Reported measurements

In the laboratory, KCo2As2 (I4/mmm, ThCr2Si2-type body-centred tetragonal, 300 K) shows a unit cell of a = 3.813 Å, c = 13.58 Å.
In the laboratory, LaMnO3 (R-3c) shows a unit cell of a = 5.531 Å, c = 13.363 Å, 11.80 Å³ per atom.
According to lab measurements, SnH17C6N (P-1, 123 K) has a unit cell of 9.51 Å³ per atom.
According to lab measurements, C5H5N3Cl2 (Iba2, 103 K) has a unit cell of a = 11.552 Å, b = 23.163 Å, c = 4.972 Å, 11.09 Å³ per atom.
In the laboratory, K2O (Fm-3m) shows a unit cell of a = 6.436 Å, 22.22 Å³ per atom.
In the laboratory, Zn10NiB8Rh18 (P4/mbm) shows a unit cell of a = 17.677 Å, c = 2.86 Å, 12.07 Å³ per atom.
In the laboratory, CeOs4As12 (Im-3, 295 K) shows a unit cell of a = 8.519 Å.
According to lab measurements, BaCl2(H2O)2 (P21/c, powder, monoclinic dihydrate, P21/n setting, 300 K) has a unit cell of a = 6.726 Å, b = 10.914 Å, c = 7.136 Å.
In the laboratory, C9H3FMn2O6 (C2/c, 150 K) shows a unit cell of 11.57 Å³ per atom.
In the laboratory, PbBi2Se4 (R-3m, nanostructure) shows a unit cell of a = 4.154 Å.
In the laboratory, YPd3 (Pm-3m) shows a unit cell of a = 4.073 Å, 16.89 Å³ per atom.
According to lab measurements, CoAgPO4 (P-1) has a unit cell of 11.54 Å³ per atom.
According to lab measurements, CaGe2O5 (P1) has a unit cell of 11.28 Å³ per atom.
In the laboratory, Cs3Cu8Se6 (C2/m) shows a unit cell of 22.98 Å³ per atom.
According to lab measurements, Gd3Mn2C6 (P63/m) has a unit cell of c = 5.049 Å.
According to lab measurements, NaFe1.6V0.4(PO4)(SO4)2 (R-3c, powder, NASICON-type trigonal, hexagonal setting, 300 K) has a unit cell of a = 8.354 Å, c = 21.702 Å.
In the laboratory, VBiSe2O8 (P21/c, 293 K) shows a unit cell of 13.71 Å³ per atom.
In the laboratory, C2H5O2N (P31, 153 K) shows a unit cell of a = 7.011 Å, c = 5.484 Å, 7.78 Å³ per atom.
In the laboratory, ZnNiP4O12 (C2/c) shows a unit cell of 11.65 Å³ per atom.
In the laboratory, Cs2AgBiCl6 (Fm-3m, cubic double perovskite, 298 K) shows a unit cell of a = 10.793 Å.
In the laboratory, KBiNCl3O3 (P21/c) shows a unit cell of 20.47 Å³ per atom.
In the laboratory, Cs3Cr2I9 (P63/mmc, 296 K) shows a unit cell of a = 8.041 Å, c = 20.201 Å.
In the laboratory, TiMo (Im-3m) shows a unit cell of a = 3.17 Å.
According to lab measurements, C2H7NS (Cc, 193 K) has a unit cell of a = 5.187 Å, b = 9.311 Å, c = 8.847 Å.
According to lab measurements, GdOs2 (P63/mmc) has a unit cell of a = 5.319 Å, c = 8.838 Å.
According to lab measurements, KSn (I41/acd, 295 K) has a unit cell of a = 11.409 Å, c = 18.649 Å, 37.93 Å³ per atom.
According to lab measurements, Ho2Al3Si2 (C2/m) has a unit cell of 18.62 Å³ per atom.
According to lab measurements, MgGa2 (P63/mmc) has a unit cell of a = 4.343 Å, c = 6.982 Å, 19.01 Å³ per atom.
According to lab measurements, As3Pb5ClO9 (P63/m) has a unit cell of a = 10.322 Å, c = 7.054 Å, 18.08 Å³ per atom.
According to lab measurements, Mn3TeO6 (R-3, powder, 5 K) has a unit cell of a = 8.852 Å, c = 10.65 Å.
In the laboratory, AsRh (Pnma) shows a unit cell of a = 5.62 Å, b = 3.58 Å, c = 6 Å, 15.09 Å³ per atom.
In the laboratory, CoH9C3N6 (R-3) shows a unit cell of a = 10.921 Å, c = 10.765 Å, 9.75 Å³ per atom.